Reported measurements

[lab-measured] Ca5P3O12F (P63/m, load 1.96 N): Knoop hardness = 4.9 GPa
[lab-measured] CaB6 (Pm-3m): Knoop hardness = 25.5 GPa
[lab-measured] MgB12 (Pnma): Knoop hardness = 24.1 GPa
[lab-measured] Si3N4 (P31c, (10-10) face, load 0.98 N): Knoop hardness = 30.9 GPa
[lab-measured] Si3N4 (P31c, (11-20) face, load 0.98 N): Knoop hardness = 31.7 GPa
[lab-measured] TiO2 (P42/mnm): Knoop hardness = 8.62 GPa
[lab-measured] KBr (Fm-3m, load 1.96 N): Knoop hardness = 0.0579 GPa
[lab-measured] Cu6Sn5 (C2/c, polycrystal, load 0.098 N): Knoop hardness = 5.76 GPa
[lab-measured] La3Ga5.5Ta0.5O14 (P321, (11-20) face, load 0.49 N): Knoop hardness = 8.29 GPa